The band gap is 0 eV for BaAlGe and 0.25 eV for Ag₂GeTe₃.